SrGeOSe2 is characterized by a bandgap of 3.16 eV.

GeNb2 is a metal (Eg = 0 eV).

With a bandgap of 2.12 eV, Ag2BaGeS4 is a semiconductor.

The bandgap of Zn2GeO4 is 4.68 eV.

Pb0.6Ge0.4Se exhibits a bandgap of 0.4 eV.

Co2Ge has a bandgap of 0 eV. It is a metal.

Another example is GeO2 (rutile), with a bandgap of about 4.68 eV.

Ge7Ir3 has a bandgap of 0 eV. It is a metal.

The bandgap of Ge3Bi2Te6 is 0.24 eV.

Cu0.635Ga0.62Ge0.375S2 exhibits a bandgap of 2.29 eV.